ZnEuGeS₄
Band-gap energy: 2.26 eV

EuCuAs
Band-gap energy: 0 eV

Eu₃InP₃
Band-gap energy: 0.5 eV

EuScCuS₃
Band-gap energy: 1.63 eV

niobium dioxide fluoride
Band-gap energy: 3.2 eV

barium difluoride (BaF₂)
Band-gap energy: 10.59 eV

cadmium fluoride
Band-gap energy: 8.0 eV

tantalum dioxyfluoride
Band-gap energy: 4.1 eV

potassium fluoride
Band-gap energy: 10.8 eV

lithium fluoride (LiF)
Band-gap energy: 13.7 eV